The bandgap of distrontium iridium tetroxide (Sr2IrO4) is around 0.62 eV.

The bandgap of V3Ir is 0 eV, as it is metallic.

Ba8Al2IrO14 is a semiconductor. Its bandgap is about 0.7 eV.

Ir3La7 has no bandgap: it is a metal.